Values from experiment

| compound | value [1/GPa], measured |
|---|---|
| Ti2SnC (P63/mmc, powder, 295 K): Initial slope of the relative lattice constant c/c0 with quasi-hydrostatic pressure (not biaxial strain): linear term of a quadratic fit up to 49 GPa, whose quadratic term is +1.7e-5 per GPa squared; negative means c shrinks under compression | -0.0022 |